How wide is the bandgap in SnSe0.7Te0.3? It's 0.64 eV.

The bandgap in Si0.096Ge0.882Sn0.022 amounts to about 0.74 eV.

Ca3Co4Sn13 has a bandgap of 0 eV. It is a metal.

Consider Ga2GeSnSe6, which has a bandgap of approximately 1.98 eV.

Take the bandgap of SnS to be 1.08 eV.

The valence and conduction bands of CsBa2SnS4Cl are separated by around 2.6 eV.